For ZrO2, the band gap is 5.8 eV.

Take the band gap of LiBO2 to be 7.56 eV.

PrCrO3 is a wide-gap material with a band gap of approximately 3.2 eV.

BiMn2O5 possesses a band gap of approximately 1.2 eV.

PrScO3 is known to have a band gap of about 4.74 eV.

The band gap in Bi4MoWO12 amounts to approximately 2.59 eV.

TbCrO3's band gap is around 3.27 eV.

Sr0.95Ti0.995Cu0.005O3 has a 3.3 eV band gap.

With a band gap of 5.49 eV, Y3GaO6 is an insulator.

The accepted value for the band gap of CuTaO3 is 2.23 eV.